| composition | value [10^-3 GPa^-1], measured |
|---|---|
| ZnCO3 (R-3c, powder): Mean volume compressibility, -d(V/V0)/dP from a linear fit between 0 and about 8 GPa at room temperature (positive means the cell shrinks under pressure); first of two runs | 7.18 |
| Y2O3 (Ia-3, powder): Linear compressibility of the cubic lattice constant, -(1/a)(da/dP), at zero pressure, from data up to 12 GPa; positive means a shrinks under pressure (uncertainty 0.5) | 2.3 |